The band gap of LaS₃Y is about 2.0 eV.

For Rh₅Y, the band gap is zero.

Yttrium disilicide is metallic, so its band gap is 0 eV.

Cu₃YTe₃ (Eg = 0.72 eV) is a semiconductor.